Band gap
- Pb3.0SBr1.2I2.8: 2.26 eV
- Cs2SnGeBr6: 1.9 eV
- Cd2Hg2Br2S2: 2.41 eV
- Th2C3: 0 eV